The bandgap in CuCrSnSe4 amounts to approximately 0.5 eV. Sr2ZnCu2(SeO)2 possesses a bandgap of around 2.16 eV. The bandgap of BaCu13 is 0 eV, as it is metallic. Cu3NbS3.2Se0.8 is known to have a bandgap of 2.43 eV. Cu2BaSnSe4 is a semiconductor. Its bandgap is 1.72 eV. Eg(Cu3AsS3) = 1.0 eV.